Band gap
- zinc tin antimonide (ZnSnSb2): 0.4 eV
- FeSb2Te: 0.27 eV
- Co(SbO3)2: 1.82 eV
- antimony selenoiodide: 1.7 eV
- IrAsSb: 0.4 eV
- YbFe4Sb12: 0 eV
- Sr3.00N0.92O0.060Sb1.00: 1.15 eV
- NiMnSb: 0 eV
- Cs3(Sb0.43Bi0.57)2Br9: 2.11 eV
- K3Sb (α): 1.1 eV